Experimental results

Ti3Al (P63/mmc): Maximum equilibrium solubility of Fe in Ti3Al at 800 °C, as a share of all atoms, reached at 30.8 at% Al | lab-measured | value 1.5 at%
Ti2Ni (Fd-3m, polycrystal): Solubility limit of Sn in Ti2Ni at 950 °C in equilibrium with TiNi and Ti3Sn, as Sn's share of all atoms (the phase measures Ti65.4Ni33.6Sn1.0; Sn's site was not determined) | lab-measured | value 1 at%